Experimental results

## NaBiS2 (Fm-3m)
Experimental results
unit cell: a = 5.775 Å

## DyIO (P4/nmm, powder)
Experimental results
unit cell: a = 3.933 Å, c = 9.148 Å

## Al2SiO5 (P-1, 298 K)
Experimental results
unit cell: 9.17 Å³ per atom

## K2PbS2O8 (R-3m)
Experimental results
unit cell: a = 5.497 Å, c = 20.864 Å, 14.00 Å³ per atom

## BaNdFe2O5 (P4/mmm)
Experimental results
unit cell: a = 3.968 Å, c = 7.658 Å, 13.40 Å³ per atom

## TeC4N4 (P212121, 173 K)
Experimental results
unit cell: a = 5.983 Å, b = 7.781 Å, c = 12.932 Å, 16.72 Å³ per atom

## Ba4Ti12O27 (C2/m, 293 K)
Experimental results
unit cell: 12.36 Å³ per atom

## Cu0.216Pd0.784 (Fm-3m)
Experimental results
unit cell: a = 3.839 Å

## Ca2BeSi2O7 (P-421m)
Experimental results
unit cell: a = 7.433 Å, c = 4.997 Å, 11.50 Å³ per atom

## CaIr3Si7 (R-3c, rhombohedral ScRh3Si7 type, 100 K)
Experimental results
unit cell: a = 7.578 Å, c = 20.009 Å

## CS14 (R-3m)
Experimental results
unit cell: a = 10.668 Å, c = 11.551 Å, 25.30 Å³ per atom

## Nd2AlNO3 (I4mm)
Experimental results
unit cell: a = 3.705 Å, c = 12.53 Å, 12.28 Å³ per atom

## ZrS (P4/nmm)
Experimental results
unit cell: a = 3.55 Å, c = 6.31 Å, 19.88 Å³ per atom

## C48H16F8 (P21/c, 200 K)
Experimental results
unit cell: a = 26.541 Å, b = 8.061 Å, c = 14.582 Å

## C5H6N4BrCl (C2/c, 120 K)
Experimental results
unit cell: 11.18 Å³ per atom

## C4H7O3N3 (P21/c, 293 K)
Experimental results
unit cell: 8.67 Å³ per atom

## Cs3GaP2 (P21/c)
Experimental results
unit cell: a = 11.173 Å, b = 8.661 Å, c = 18.939 Å

## Cu0.926Pd0.734Sn (P63/mmc)
Experimental results
unit cell: a = 4.312 Å, c = 5.386 Å

## ScIrGe (Pnma, powder)
Experimental results
unit cell: b = 4.115 Å

## SnSe1.98Cl0.02 (P-3m1)
Experimental results
unit cell: a = 3.811 Å, c = 6.133 Å

## Sc2O3 (Ia-3)
Experimental results
unit cell: a = 9.81 Å, 11.80 Å³ per atom

## Sr2CuTe0.5W0.5O6 (I4/m)
Experimental results
unit cell: a = 5.432 Å, c = 8.435 Å

## YSe2 (P4/nmm)
Experimental results
unit cell: a = 4.014 Å, c = 8.267 Å

## YbMgNi4 (F-43m, polycrystal)
Experimental results
unit cell: a = 7.011 Å

## ZnTe (P63mc)
Experimental results
unit cell: a = 4.27 Å, c = 6.99 Å, 27.59 Å³ per atom

## Mn3Ir (Pm-3m, L12 ordered cubic)
Experimental results
unit cell: a = 3.778 Å

## Tl2MoO4 (P-3m1, 350 K)
Experimental results
unit cell: a = 6.266 Å, c = 8.103 Å, 19.68 Å³ per atom

## C4HO7N7 (P21/c, 150 K)
Experimental results
unit cell: 12.07 Å³ per atom

## MnHg(SeCN)4 (I-4)
Experimental results
unit cell: a = 11.454 Å

## BaGd2CuO5 (Pnma)
Experimental results
unit cell: a = 12.321 Å, b = 5.724 Å, c = 7.226 Å, 14.16 Å³ per atom

## Sr2FeReO6 (I4/m, powder)
Experimental results
unit cell: a = 5.561 Å, c = 7.902 Å

## TeCl4 (C2/c)
Experimental results
unit cell: 30.23 Å³ per atom